NiH4CPO4 (P21/c, 293 K) by measurement -> unit cell 9.0 Å³ per atom
Ba3PbO (Imma, 100 K) by measurement -> unit cell a = 7.69 Å, b = 10.88 Å, c = 7.69 Å
TmCd (Pm-3m) by measurement -> unit cell a = 3.65 Å, 24.2 Å³ per atom
CrPtSi (Pnma, powder) by measurement -> unit cell a = 6.16 Å, b = 3.81 Å, c = 7.27 Å
ScAuAl (P-62c, 295 K) by measurement -> unit cell a = 7.23 Å, c = 7.24 Å
GdNi4In (F-43m, polycrystal) by measurement -> unit cell a = 7.07 Å
CuBi0.94Pb0.06TeO (P4/nmm) by measurement -> unit cell a = 4.04 Å, c = 9.59 Å
CuGaTe2 (I-42d) by measurement -> unit cell a = 6.02 Å, c = 11.92 Å
Mn0.5Fe1.5AlB2 (Cmmm) by measurement -> unit cell a = 2.93 Å, b = 11.02 Å, c = 2.89 Å
Nd2Zr2O7 (Fd-3m, powder, cubic pyrochlore, 300 K) by measurement -> unit cell a = 10.65 Å
InGaO3 (P63/mmc) by measurement -> unit cell a = 3.31 Å, c = 12.04 Å
CuCr1.1Sn0.9S4 (Fd-3m, 96.94% dense, 300 K) by measurement -> unit cell a = 10.15 Å
HIO3 (P212121) by measurement -> unit cell a = 5.54 Å, b = 5.88 Å, c = 7.74 Å, 12.6 Å³ per atom
As2O3 (P21/c) by measurement -> unit cell 15.7 Å³ per atom
C2H4N3 (P21/c, 93 K) by measurement -> unit cell 9.2 Å³ per atom
Mg3B2O6 (Pnnm) by measurement -> unit cell a = 4.5 Å, b = 5.4 Å, c = 8.42 Å, 9.3 Å³ per atom
NaAuI4O12 (P1, 293 K) by measurement -> unit cell 15.5 Å³ per atom
CsLa2CuSe4 (Cmcm) by measurement -> unit cell a = 4.31 Å, b = 14.96 Å, c = 14.8 Å, 29.8 Å³ per atom
C4H3O2 (P21/c, 173 K) by measurement -> unit cell 9.5 Å³ per atom
NaCeP2H2CO7 (P21/c, 100 K) by measurement -> unit cell 12.4 Å³ per atom
KC4O2N11H2 (C2/c, 298 K) by measurement -> unit cell 13.9 Å³ per atom
ScH13Cl2O7 (Pnnm) by measurement -> unit cell a = 8.69 Å, b = 15.65 Å, c = 7.16 Å, 10.6 Å³ per atom
Ti0.887Nb0.113O2 (P42/mnm) by measurement -> unit cell a = 4.62 Å, c = 2.97 Å
AsH10C4S2I3 (P21/c, 120 K) by measurement -> unit cell 16.0 Å³ per atom
Ag2MnAlF7 (Imma, powder) by measurement -> unit cell a = 7.36 Å, b = 10.32 Å, c = 7.6 Å
Cu0.885Ag0.115 (Fm-3m, 299 K) by measurement -> unit cell a = 3.69 Å
Co0.1Fe0.9Ge (P213, film) by measurement -> unit cell a = 4.69 Å
Nd3Si2S8Br (C2/c) by measurement -> unit cell a = 15.61 Å, b = 7.66 Å, c = 10.85 Å
Cu0.68Ag0.3InTe2 (I-42d) by measurement -> unit cell a = 6.26 Å, c = 12.5 Å
CrI3 (C2/m, 295 K) by measurement -> unit cell a = 6.87 Å, b = 11.89 Å, c = 6.98 Å
LuInCo4 (F-43m) by measurement -> unit cell a = 7.04 Å
CaTe2O5 (P21/c, 293 K) by measurement -> unit cell 16.9 Å³ per atom